Experimental results

| compound | magnetic order, measured |
|---|---|
| TlCoCl3 (Pbca, orthorhombic low-temperature distortion of CsNiCl3-type) | antiferromagnetic |
| SmRh2 (Fd-3m, at 2 K, by magnetisation measurements, on a polycrystal) | ferromagnetic |